Values from experiment

Q: What thermal conductivity has been measured for Cu2O (Pn-3m, 300 K)?
A: 5.6 W/(m K).

Q: What thermal conductivity has been measured for Mg2Si (Fm-3m, 300 K)?
A: 7.92 W/(m K).

Q: What thermal conductivity has been measured for Zn5CdSe6 (F-43m, 295 K)?
A: 3.946 W/(m K).

Task: give the experimental result for Bi2SeS2 (Pnma, polycrystal, 98% dense, subtracted, 295 K).
Answer: thermal conductivity 0.72 W/(m K)

Task: give the experimental result for CrGeTe3 (R-3, in the basal plane, 300 K).
Answer: thermal conductivity 5.34 W/(m K)

Q: What thermal conductivity has been measured for Cu3NbS3.2Se0.8 (P-43m, 323 K)?
A: 2.86 W/(m K).

Q: What thermal conductivity has been measured for EuCuSb (P63/mmc, polycrystal, subtracted, 307 K)?
A: 1.8 W/(m K).

Q: What thermal conductivity has been measured for BaTiO3 (P4mm, in the basal plane, 300 K)?
A: 5.5 W/(m K).

Task: give the experimental result for LiIO3 (P63, along c, 298 K).
Answer: thermal conductivity 0.65 W/(m K)

Q: What thermal conductivity has been measured for TlCuSe (P4/nmm, polycrystal, 295 K)?
A: 0.44 W/(m K).

Q: What thermal conductivity has been measured for Sr0.94Fe4Sb12.08 (Im-3, 97% dense, subtracted, 300 K)?
A: 2.07 W/(m K).

Task: give the experimental result for SrF2 (Fm-3m, 300 K).
Answer: thermal conductivity 9.035 W/(m K)

Task: give the experimental result for FeSe1.6S0.4 (Pnnm, 98.3% dense, subtracted, 300 K).
Answer: thermal conductivity 4.47 W/(m K)

Task: give the experimental result for CrSiTe3 (R-3, in the basal plane, 300 K).
Answer: thermal conductivity 3 W/(m K)

Task: give the experimental result for ZrCoBi (F-43m, polycrystal, subtracted, 295 K).
Answer: thermal conductivity 8.9 W/(m K)

Q: What thermal conductivity has been measured for Bi2S3 (Pnma, polycrystal, 295 K)?
A: 0.87 W/(m K).

Q: What thermal conductivity has been measured for GaTe (C2/m, 300 K)?
A: 8 W/(m K).

Q: What thermal conductivity has been measured for Al0.3Ga0.7N (P63mc, 6-layer polytype, 1000 nm, 295 K)?
A: 8.8 W/(m K).

Task: give the experimental result for PbTe0.5Se0.5 (Fm-3m, subtracted, 295 K).
Answer: thermal conductivity 0.88 W/(m K)

Task: give the experimental result for PbTe0.8Se0.2 (Fm-3m, subtracted, 295 K).
Answer: thermal conductivity 0.95 W/(m K)

Task: give the experimental result for PbMoO4 (I41/a, 295 K).
Answer: thermal conductivity 1.5 W/(m K)

Task: give the experimental result for Cu3NbS3.6Se0.4 (P-43m, 323 K).
Answer: thermal conductivity 2.61 W/(m K)

Task: give the experimental result for Si3N4 (P63, along c, 300 K).
Answer: thermal conductivity 180 W/(m K)

Q: What thermal conductivity has been measured for NaSbTe2 (Fm-3m, 300 K)?
A: 0.75 W/(m K).